Values from experiment

Experiments find that GaTe (C2/m) has a Vickers hardness of 0.36 GPa.
Experiment gives Ta0.049Mo0.951 (Im-3m, load 9.81 N, 300 K) a Vickers hardness of 2.12 GPa.
Experiments find that Ni3S2 (R32, load 0.98 N) has a Vickers hardness of 2.26 GPa.
Experiments find that NbB2 (P6/mmm, load 0.29 N) has a Vickers hardness of 25.5 GPa.
Experiment gives Tl9.2Sm0.8Te6 (I4/mcm, load 0.196 N) a Vickers hardness of 1.12 GPa.
Experiment gives Sb (R-3m, load 0.98 N) a Vickers hardness of 0.657 GPa.
Experiments find that GaN (P63mc, load 0.5 N, 295 K) has a Vickers hardness of 10.8 GPa.
Experiments find that Co2B (I4/mcm, load 0.49 N) has a Vickers hardness of 11.3 GPa.